Table 7. Band gap of some solids
Material	$E_g$ (eV)
NbO₂F	3.2
Bi₇O₅F₁₁	4.05
MnF₂	9.0
BaF₂	10.59